Tl2GeS3 is a semiconductor whose band gap is 2.3 eV.

What is the band gap of Ho(FeGe)2? It has none, as it is a metal.

BaPt4Ge12 is a metal ($E_g$ = 0 eV).

The band gap of Tl2Ge2S5 is 2.6 eV.

Cu2CdGeS2.4Se1.6 has a band gap of about 1.75 eV.

LaCrGe3 has a band gap of 0 eV. It is a metal.

La5Ge3 is a metal, with no band gap.

Sm(FeGe)2 is metallic, so its band gap is 0 eV.

For Ge5Ir3Y2, the band gap is zero.

Another example is Li2GeO3, with a band gap of approximately 6.0 eV.